The valence and conduction bands of LiSi₂N₃ are separated by 6.4 eV.

For SiMo₃, the bandgap is zero.

The bandgap of Ce₆Si₄S₁₇ (2.56 eV) is narrower than that of Al₄SiO₈ (7.7 eV).

The valence and conduction bands of Cu2Sn0.5Si0.5S3 are separated by around 1.4 eV.

The bandgap of Zr₅Si₃ is 0 eV, as it is metallic.